The band gap is 0 eV for AlPt and 0 eV for LaPt4Ge12.